K2ZnS2 has a bandgap of 3.9 eV.

Ferrous sulfide possesses a bandgap of around 0.1 eV.

KCuLa2S6 possesses a bandgap of approximately 2.4 eV.

Lutetium sulfide (Lu2S3) (E_g = 3.18 eV) is a wide-gap material.